$E_g$(zinc monoarsenide (ZnAs)) = 0.9 eV.

The band gap of ZnYb2S4 is approximately 2.5 eV.